Reported measurements

| compound | unit cell, experimental |
|---|---|
| YbTl (Pm-3m) | a = 3.826 Å, 28.00 Å³ per atom |
| SbAs5Pd16 (P-1) | 15.05 Å³ per atom |
| KAs4BrO6 (P6/mmm) | a = 5.257 Å, c = 8.955 Å, 17.86 Å³ per atom |
| C2H3O (P-1, 298 K) | 8.54 Å³ per atom |
| C40H40CdN18O10 (P1, 293 K) | 10.33 Å³ per atom |
| C9H7N5 (P-1, 293 K) | a = 5.751 Å, b = 7.403 Å, c = 11.351 Å |
| La1.94Sr0.06CuO4 (Cmce) | a = 5.351 Å |
| Be12W (I4/mmm) | c = 4.232 Å |
| Be4Si2H2O9 (Cmc21) | a = 8.713 Å, b = 15.268 Å, c = 4.568 Å, 8.94 Å³ per atom |
| YGa2Co3 (P6/mmm) | a = 8.819 Å, c = 4.056 Å, 15.18 Å³ per atom |
| KPH3O4 (P21/c, 100 K) | 11.71 Å³ per atom |
| TbH3O3 (P63/m) | a = 6.308 Å, c = 3.6 Å, 8.86 Å³ per atom |
| NdCuSi (P63/mmc) | a = 4.21 Å, c = 7.822 Å, 20.01 Å³ per atom |
| CoFeCrAl (Fm-3m) | a = 5.75 Å |
| CrAs0.40Sb0.60 (P63/mmc) | a = 3.84 Å, c = 5.723 Å |
| Zr0.7Ti0.3Zn2 (Fd-3m) | a = 7.331 Å |